Cs2SnCl5.6Br0.4's bandgap is about 3.87 eV.

For cadmium dichloride, $E_g$ = 6.4 eV.

Ca2BN2Cl and potassium lead chloride have bandgaps of 3.99 and 4.79 eV, respectively.

Common salt possesses a bandgap of around 8.7 eV.

The bandgap in Bi4Cl3IO4 amounts to approximately 2.24 eV.

The valence and conduction bands of silver monochloride are separated by around 3.2 eV.

Another example is Cs2SnCl5.77Br0.23, with a bandgap of 4.63 eV.

$E_g$(hafnium chloronitride (HfNCl)) = 3.5 eV.

Cu6PS5Cl is a semiconductor whose bandgap is about 2.22 eV.